CsHgGdSe3
Band gap: 2.54 eV

Cs2PdBr6
Band gap: 1.6 eV

CsBi2
Band gap: 0 eV

CsCuPSe3
Band gap: 2.44 eV